Measured properties

compound & method & unit cell \\
\hline
Li2HfTeO6 (R3, powder) & experiment & a = 5.164 Å, c = 13.782 Å \\
C6H14N20O6 (P21/c, 173 K) & experiment & a = 6.266 Å, b = 8.253 Å, c = 17.262 Å \\
TiC0.75N0.25 (Fm-3m) & experiment & a = 4.306 Å \\
La5V3Se6O7 (Pmmn, 293 K) & experiment & a = 3.911 Å, b = 18.174 Å, c = 10.467 Å, 17.71 Å³ per atom \\
SrAg1.8Ge2.2 (I4/mmm) & experiment & a = 4.448 Å, c = 10.822 Å \\
Sr2CdAs2 (Cmc21, 150 K) & experiment & a = 4.446 Å, b = 16.904 Å, c = 7.588 Å, 28.52 Å³ per atom \\
HgIBr (Cmc21, 299 K) & experiment & a = 4.682 Å, b = 7.149 Å, c = 13.371 Å \\
Y2Ge2O7 (P41212) & experiment & a = 6.804 Å, c = 12.376 Å, 13.02 Å³ per atom \\
CaZn2Si2H2O8 (Aea2, 293 K) & experiment & a = 12.53 Å, b = 6.306 Å, c = 8.562 Å, 11.27 Å³ per atom \\
Cs2MnBi2S5 (Pnma, 153 K) & experiment & a = 15.83 Å, b = 4.152 Å, c = 18.372 Å \\
Mg0.82Fe0.165Ca0.03Na0.02Si0.99Al0.005O3 (R-3) & experiment & a = 4.736 Å, c = 13.561 Å \\
RbSm2Ag3Se5 (Cmcm) & experiment & a = 4.322 Å, b = 15.229 Å, c = 17.42 Å, 26.06 Å³ per atom \\
Pt (Fm-3m) & experiment & a = 3.878 Å, 14.58 Å³ per atom \\
KAuCl4 (P21/c) & experiment & 27.61 Å³ per atom \\
GaN (P63mc) & experiment & a = 3.19 Å, c = 5.187 Å \\
CuGeO3 (Pmma) & experiment & a = 8.47 Å, b = 2.941 Å, c = 4.81 Å, 11.98 Å³ per atom \\
AsS (P21/c, 293 K) & experiment & 24.94 Å³ per atom \\
Ce0.75Zr0.25O2 (P42/nmc) & experiment & a = 3.769 Å, c = 5.324 Å \\
ZnCr2O4 (I41/amd, powder, 5.4 K) & experiment & a = 5.888 Å, c = 8.309 Å \\
CdO (Fm-3m, rock salt) & experiment & a = 4.695 Å \\
TlBF4 (Pnma) & experiment & a = 9.47 Å, b = 5.81 Å, c = 7.4 Å, 16.96 Å³ per atom \\
Mg2B2O5 (P-1) & experiment & a = 6.187 Å, b = 9.219 Å, c = 3.119 Å \\
ThCu2P2 (P-3m1) & experiment & a = 4.028 Å, c = 6.469 Å, 18.18 Å³ per atom \\
VZrF6 (Fm-3m) & experiment & a = 8.121 Å \\
LaNi2 (Fd-3m) & experiment & a = 7.387 Å, 16.80 Å³ per atom \\
C9H8BrNO (P-1, 298 K) & experiment & 10.67 Å³ per atom \\
Mn3Cu0.5Ge0.5N0.86 (Pm-3m, 10 K) & experiment & a = 3.906 Å \\
NiSi (Pnma, powder, orthorhombic Pnma, Pnma setting) & experiment & a = 5.186 Å, b = 3.331 Å \\
MgCu2SiS4 (Pmn21) & experiment & a = 7.563 Å, b = 6.448 Å, c = 6.179 Å \\
CeAuIn (P-62m) & experiment & a = 7.688 Å, c = 4.262 Å \\
U3O10 (P21/c) & experiment & 15.43 Å³ per atom \\
H8C3SN2 (Pbca, 100 K) & experiment & a = 6.159 Å, b = 11.595 Å, c = 14.639 Å, 9.33 Å³ per atom \\